With a gap of 3.89 eV, CsCu₂Br₃ is a wide-gap material.

Cs2NaLu0.995Ce0.005Br6 has a 6.46 eV gap.

Another example is cesium triborate (CsB₃O₅), with a gap of approximately 7.42 eV.

The gap of CsSnCl1.5Br1.5 is 2.26 eV.

CsTaGeS₅ is a semiconductor. Its gap is 1.99 eV.

Consider CsCuS₆, which has a gap of 2.2 eV.

It takes around 4.2 eV to lift an electron across the gap of caesium iodate.

Going from Cs2SnCl5.11Br0.89 to cesium sodium indium chloride (Cs₂NaInCl₆), the gap rises from 4.42 eV to 4.9 eV.

Cs₂LiVO₄ is known to have a gap of approximately 3.7 eV.